Reported measurements

BaZrS3 (Pnma, film, 295 K): Change of the direct band gap of BaZrS3 per GPa of hydrostatic pressure (not biaxial strain), as a rough average from 0 to 8.1 GPa at 295 K; negative means the gap narrows under compression, and the shift is slightly non-linear by measurement -> value -0.015 eV/GPa